The band gap in CuGaTe₂ amounts to around 1.23 eV. Cu₂HgSnS₄ ($E_g$ = 0.9 eV) is a semiconductor. BaPrCuS₃ ($E_g$ = 2.1 eV) is a semiconductor. The accepted value for the band gap of NdCuO₂ is 3.14 eV. For SrScCuS₃, the band gap is 2.24 eV. The band gap is 2.15 eV in LiVCuO₄, against 1.2 eV in CuTe₂Br. What is the band gap of CeInCu₂? It has none, as it is a metal. For Cu₃HoS₃, the band gap is 1.65 eV. CuV₂S₄ has a band gap of 0 eV. It is a metal.